What is the band gap of LaZnPO? It is 1.5 eV.

Ge2Ir2La is metallic, so its band gap is 0 eV.

It takes approximately 2.83 eV to lift an electron across the band gap of La3AsS5Br2.

La3Rh4Sn13 is a metallic conductor, and has no band gap.

Another example is La3Ir3O11, with a band gap of 0.06 eV.

The band gap of lanthanum nickel dicarbide is 0 eV, as it is metallic.

The valence and conduction bands of La2MoO6 are separated by about 3.65 eV.

It takes 4.6 eV to lift an electron across the band gap of LaMg0.6667Ta0.3333O3.

Lanthanum metal (La) is metallic, so its band gap is 0 eV.

KLaTiO4 is a wide-gap material whose band gap is 4.09 eV.